Some typical values of the forbidden gap are 2.12 eV for CsZnPrTe₃ and 2.1 eV for BaPrCuS₃.